MoH2Te2O8
Forbidden gap: 3.39 eV

MoN
Forbidden gap: 0 eV